Values from experiment

Researchers measured CuInSeS (I-42d, optical transmission, 295 K) and found that its band gap is 1.2 eV.
Researchers measured In4Se3 (Pnnm, (100) face, ultraviolet photoemission, 15 K) and found that its band gap is 0.9 eV.
When ZnS0.2Se0.8 (P63mc, nanostructure, UV-vis absorption edge) is measured, the band gap is 2.8 eV.
Researchers measured B4.3C (R-3m, optical absorption) and found that its band gap is 2.1 eV.
When Ag3AsO4 (P-43n, powder) is measured, the band gap is 1.6 eV.
Researchers measured ZnGeGaN3 (P63mc, diffuse reflectance) and found that its band gap is 3.0 eV.
When BaF2 (Fm-3m, probably a direct gap, at 298 K, by two-photon absorption) is measured, the band gap is 10.6 eV.
Researchers measured ZnS (F-43m, film, UV-vis absorption) and found that its band gap is 3.7 eV.
When InAs (P63mc, nanostructure, wurtzite, polarized photocurrent spectroscopy, 300 K) is measured, the band gap is 0.4 eV.
Researchers measured Nb2SnO6 (C2/c) and found that its band gap is 2.3 eV.
When GaAs (F-43m, film, absorption edge measured at 25-297 K, 0 K) is measured, the band gap is 1.5 eV.
Researchers measured Cu8SiSe6 (Pmn21, film, phase matching PDF 00-039-1200, photoluminescence) and found that its band gap is 1.3 eV.
When Al0.42Ga0.58N (F-43m, 282 nm, ellipsometry) is measured, the band gap is 4.5 eV.
Researchers measured Cu0.645Ga0.615Ge0.38S2 (I-42d, diffuse reflectance, 295 K) and found that its band gap is 2.3 eV.
Researchers measured Ga2O3 (C2/m, film, monoclinic beta, XPS energy loss onset) and found that its band gap is 4.9 eV.
When As2S3 (P21/c, monoclinic alpha (orpiment), optical absorption (earlier work)) is measured, the band gap is 2.7 eV.
When CuInSe2 (I-42d, absorption edge from reflectance and transmittance) is measured, the band gap is 1.0 eV.
Researchers measured SnS (Pnma, powder, diffuse reflectance spectroscopy) and found that its band gap is 1.0 eV.
Researchers measured Ca0.99Er0.01ZnSO (P63mc, diffuse reflectance) and found that its band gap is 3.9 eV.
When TaCu3Se4 (P-43m, powder, optical absorption) is measured, the band gap is 2.4 eV.
Researchers measured SnSe2 (P-3m1, optical absorption, 300 K) and found that its band gap is 1.2 eV.
When CaNb2Bi2O9 (Cmc21, powder, UV-visible absorption edge) is measured, the band gap is 3.5 eV.
When Tl2In2SeS3 (C2/c, ellipsometry) is measured, the band gap is 2.2 eV.